Another example is Tl₄GeS₄, with a band gap of 2.1 eV.

K₃Ta₂AsS₁₁ has a wider band gap (2.21 eV) than SnS0.34Se1.66 (1.41 eV).

The band gap of LaMo₆S₈ is 0 eV, as it is metallic.

The band gap is 1.88 eV in BaHf0.45Zr0.55S3, against 1.86 eV in Cu₃ScS₃.